Some typical values of the band gap are 1.45 eV for ThTeO and 0.72 eV for Cu3YTe3.